HfSi2 is a metal ($E_g$ = 0 eV).

La5Si3 is a metallic conductor, and has no bandgap.

The bandgap in Mn4Si7 amounts to 0.6 eV.

How wide is the bandgap in Hf0.3Ti0.7Se2? It's approximately 0.1 eV.

Pb2V2Se2O11's bandgap is around 2.39 eV.

For Hg3Se2Cl2, $E_g$ = 3.2 eV.